Measurements on NaNO3 (R-3c, 298.15 K) yield a formation enthalpy of -467.9 kJ/mol.
Measurements on GaN (P63mc, a quantity whose measured values have been debated) yield a formation enthalpy of -130 kJ/mol.
Measurements on LiH2N (I-4, at 298 K, from a table of selected values) yield a formation enthalpy of -179 kJ/mol.
By experiment, one obtains for CoC2O4 (P21/c) a formation enthalpy of -851 kJ/mol.
Measurements on DyClO (P4/nmm, powder) yield a formation enthalpy of -986.2 kJ/mol.
Measurements on ZrTiO4 (Pbcn, 298 K) yield a formation enthalpy of -2024 kJ/mol.
By experiment, one obtains for Yb2O3 (Ia-3, powder, 298 K) a formation enthalpy of -1814 kJ/mol.
By experiment, one obtains for RbCl (Fm-3m, 298 K) a formation enthalpy of -430.5 kJ/mol.
By experiment, one obtains for Mg6Pd (F-43m, powder, 298 K) a formation enthalpy of -192 kJ/mol.
By experiment, one obtains for K2S (Fm-3m, 298 K) a formation enthalpy of -406.1 kJ/mol.
By experiment, one obtains for RbO2 (I4/mmm, 298.15 K) a formation enthalpy of -278.7 kJ/mol.
By experiment, one obtains for AlClO (Pmmn, powder, 298 K) a formation enthalpy of -794.8 kJ/mol.
Measurements on FeBr3 (R-3, at 298 K, by calorimetry) yield a formation enthalpy of -264 kJ/mol.
By experiment, one obtains for MnH2SO5 (C2/c, 298.15 K) a formation enthalpy of -1376 kJ/mol.
Measurements on YZn3 (Pnma, give or take 0.02, extrapolated from higher temperatures, at 298 K, from the vapour pressure of zinc) yield a formation enthalpy of -160 kJ/mol.
By experiment, one obtains for Li2W0.9Mo0.1O4 (R-3, 298.15 K) a formation enthalpy of -1590 kJ/mol.
Measurements on PdF2 (P42/mnm, at 298 K, by solution calorimetry) yield a formation enthalpy of -495 kJ/mol.
By experiment, one obtains for VB2 (P6/mmm, 298 K) a formation enthalpy of -212.1 kJ/mol.
By experiment, one obtains for Ag3Sb (Pmmn, extrapolated from 350–500 K, at 298 K, by a solid-state galvanic cell) a formation enthalpy of 0.841 kJ/mol.
By experiment, one obtains for Ti2Ga (P63/mmc, powder, 298 K) a formation enthalpy of -117 kJ/mol.
Measurements on TbTe (Fm-3m, powder, 298 K) yield a formation enthalpy of -340 kJ/mol.
By experiment, one obtains for InSb (F-43m) a formation enthalpy of -30.5 kJ/mol.
Measurements on CoF2 (P42/mnm, powder, 298.15 K) yield a formation enthalpy of -672.7 kJ/mol.
By experiment, one obtains for GdClO (P4/nmm) a formation enthalpy of -981.5 kJ/mol.
By experiment, one obtains for Be2SiO4 (R-3, 298 K) a formation enthalpy of -2117 kJ/mol.
By experiment, one obtains for Ag8SnSe6 (Pmn21, from the EMF of concentration cells) a formation enthalpy of -320 kJ/mol.
Measurements on C5H4O2S (C2/c, 298.15 K) yield a formation enthalpy of -353.7 kJ/mol.
By experiment, one obtains for Na3Hg2 (P42/mnm, powder, 291 K) a formation enthalpy of -86.6 kJ/mol.
By experiment, one obtains for V3Si (Pm-3n) a formation enthalpy of -186 kJ/mol.
By experiment, one obtains for YAl3 (P63/mmc, give or take 0.019, at 298 K, by high-temperature Calvet calorimetry) a formation enthalpy of -186 kJ/mol.
By experiment, one obtains for GaN (P63mc, 298 K) a formation enthalpy of -160 kJ/mol.
Measurements on CuS (P63/mmc, 298 K) yield a formation enthalpy of -54 kJ/mol.